Eg(Sr2GaO3CuS) = 2.43 eV. The valence and conduction bands of Sr2ZnGe2O7 are separated by around 4.31 eV. The energy gap of Sr0.93La0.07TiO3 is 3.15 eV. How wide is the energy gap in Sr2ZnGe2OS6? It's about 3.3 eV. Sr2V2O7 is a semiconductor with an energy gap of about 2.97 eV. Ba0.5Sr0.5Nb2O6 is a wide-gap material whose energy gap is 3.4 eV. For Li3SrMnN3, Eg = 1.11 eV. SrPt2As2 is a metal (Eg = 0 eV). Sr2F2Bi0.667S2 is a semiconductor whose energy gap is about 1.85 eV. SrB4O7 is an insulator. Its energy gap is 10.33 eV.